What is the band gap of PrRh2Si2? It has none, as it is a metal.

Pr has no band gap: it is a metal.

Going from PrLuSe3 to Pr3WO6Cl3, the band gap rises from 1.56 eV to 3.34 eV.

PrCrO3 is a wide-gap material with a band gap of about 3.2 eV.

PrOs4Sb12 is metallic, so its band gap is 0 eV.

Consider PrVO4, which has a band gap of approximately 3.06 eV.

CsZnPrTe3 is a semiconductor with a band gap of 2.12 eV.

Pr5Si3 is a metal (Eg = 0 eV).

For Pm, the band gap is zero.